Measured properties

[experimental] MgB2 (P6/mmm): In-plane residual resistivity, just above the superconducting transition, of MgB2 with a nominal 2% of its B replaced by C; it rises to this from 1 uOhm cm in the undoped crystal: value = 3 uOhm cm
[experimental] Y(VSn)6 (P6/mmm): In-plane residual resistivity of a YV6Sn6 crystal with 1.4 of the 6 Sn atoms per formula replaced by Sb (YV6Sn4.6Sb1.4); Sb raises it from 11.89 uOhm cm in the undoped crystal: value = 27.04 uOhm cm
[experimental] YbP (Fm-3m): Residual (T → 0) resistivity of YbP with 16% of its P sites vacant (YbP0.84), higher than the 6.9 µΩ cm of a stoichiometric YbP crystal: value = 17.2 uOhm cm